Experimental results

composition & method & linear thermal expansion coefficient [10⁻⁶/K] \\
\hline
BaRuO3 (R-3m, 9-layer polytype, powder, 323 to 873 K) & experiment & 15.1 \\
Ni0.25Co0.75Cr2O4 (Fd-3m, 70.3% dense, 298 to 1273 K) & experiment & 6.9 \\
CdS (P63mc, in the basal plane, 300 K) & experiment & 4.3 \\
Ca5P3O12F (P63/m, powder, 295 to 1173 K) & experiment & 13.5 \\
Na3NpO4 (Fmmm, powder, along b, 298 to 973 K) & experiment & 34.3 \\
AuSn4 (Aea2, 298 K) & experiment & 19.7 \\
CaFe(SiO3)2 (C2/c, 297 to 1273 K) & experiment & 9.93 \\
Zr2Co0.063Ni0.937 (I4/mcm, 303 to 573 K) & experiment & 11 \\
Au (Fm-3m, 298 K) & experiment & 14.2 \\
BaWO4 (I41/a, along c, 298.15 to 573.15 K) & experiment & 23 \\
FeGe2 (I4/mcm, polycrystal, in the basal plane, 323 to 1050 K) & experiment & 17 \\
Ti3GeC2 (P63/mmc, polycrystal, 298 to 1473 K) & experiment & 7.8 \\